The band gap of ZnGa₂Te₄ is 1.35 eV. The band gap of SrZn₂P₂ is 1.7 eV.